Table 3. Band gap of some solids
Material	Eg (eV)
Cd0.277Hg0.723Te	0.2
HgO	2.2
Tl2Hg3Se4	1.57
Cs2HgSe2	2.9